Experimental results

## BaMg2Sb2 (P-3m1)
Measured results
unit cell: a = 4.77 Å, c = 8.1 Å, 31.9 Å³ per atom

## CdSe (P63mc, wurtzite)
Measured results
unit cell: c = 7.02 Å

## SmMgTl (P-62m)
Measured results
unit cell: a = 7.6 Å, c = 4.66 Å, 25.9 Å³ per atom

## MnGeRh (Ima2)
Measured results
unit cell: a = 7.12 Å, b = 11.34 Å, c = 6.56 Å, 14.7 Å³ per atom

## CsZnPO4 (P21/c)
Measured results
unit cell: 16.5 Å³ per atom

## K2CuH4Cl4O2 (P42/mnm)
Measured results
unit cell: a = 7.48 Å, c = 7.93 Å, 17.1 Å³ per atom

## C3H5O5N3 (P41)
Measured results
unit cell: a = 10.65 Å, c = 5.75 Å, 10.2 Å³ per atom

## Ba(CrAs)2 (I4/mmm, powder)
Measured results
unit cell: a = 3.97 Å, c = 13.62 Å